Tl₄Sn₅S₁₂
Band gap: 1.51 eV

arsenious sulfide (As₂S₃)
Band gap: 2.5 eV

Sr₂SiS₄
Band gap: 4.35 eV

calcium indium sulfide (CaIn₂S₄)
Band gap: 1.98 eV